With an energy gap of 1.8 eV, Tl₃VS₄ is a semiconductor.

CsBaAsS₄ has an energy gap of 2.91 eV.

It takes 3.2 eV to lift an electron across the energy gap of BaCuSF.

C₂₀H₆F₁₂N₂S₂ is known to have an energy gap of 2.91 eV.

It takes 1.7 eV to lift an electron across the energy gap of CsHfCuS₃.

Eg(GaNb₄S₈) = 0.13 eV.